MnGa₄ is a metallic conductor, and has no bandgap. La₂Mn₂Se₂O₃ possesses a bandgap of about 1.38 eV.